The band gap is 1.82 eV for Cs2Sn0.5Ti0.5Br6, 0 eV for Ti₇₅Nb₂₅, 1.81 eV for Cs2Sn0.25Ti0.75Br6, 3.54 eV for Rb₃Ti₃P₅O₂₀, 3.82 eV for SrLa₄Ti₄O₁₅, 3.9 eV for La₂TiZnO₆, 0.08 eV for TiSe₂, 3.16 eV for Ti0.997V0.003O2, 0.33 eV for Tb₄Ti(SeO)₄ and 3.27 eV for Sr0.95Ti0.95Cu0.05O3.